Dibismuth trimolybdenum dodecaoxide is known to have a gap of about 2.88 eV.

The conduction band of gadolinium sesquioxide (Gd2O3) lies 5.3 eV above its valence band.

The gap of Bi2O2(OH)(NO3) (3.24 eV) is narrower than that of Ba2B5O9Cl (6.56 eV).